Forbidden gap
- SrO: 5.8 eV
- Cd0.5Ca0.5O: 2.83 eV
- MnO2 (β): 0.26 eV
- Lu3Al5O12: 7.0 eV
- Li2Cd3(SeO3)4: 4.88 eV
- CeNbO4: 3.25 eV
- CaTa2O6: 4.0 eV
- SrGeO3 (Pm-3m): 2.7 eV
- Bi0.5Na0.5TiO3: 3.3 eV
- Y4S3(Si2O7): 3.6 eV